The band gap in Pr₂O₃ amounts to 3.8 eV.

The band gap of PrSi is 0 eV, as it is metallic.

Consider Pr₄Se₃O₄, which has a band gap of approximately 1.87 eV.

How wide is the band gap in PrScO₃? It's 4.74 eV.

What is the band gap of PrPt₂B₂C? It has none, as it is a metal.

What is the band gap of Pr₅Si₃? It has none, as it is a metal.

PrMnO₃ exhibits a band gap of 1.0 eV.

PrOs₄Sb₁₂ is a metallic conductor, and has no band gap.

For PrSF, the band gap is approximately 2.6 eV.

Take the band gap of PrLuSe₃ to be approximately 1.56 eV.